It takes 1.95 eV to lift an electron across the band gap of Cu1.92Zn0.98Ge0.18Si0.85Se4.

Tl2CdGeSe4 has a band gap of about 1.71 eV.